The band gap of La₃Pd₅Si is 0 eV, as it is metallic. LaI₃ is known to have a band gap of around 3.3 eV. LaLuO₃ exhibits a band gap of 5.6 eV. The valence and conduction bands of LaFS0.11Se0.89 are separated by 2.23 eV. LaRhSi₃ is a metal ($E_g$ = 0 eV). LaBe₁₃ has no band gap: it is a metal. LaSi has no band gap: it is a metal. For LaAlGe, the band gap is zero. The band gap of LaSF is 2.8 eV. What is the band gap of LaZn₁₁? It has none, as it is a metal.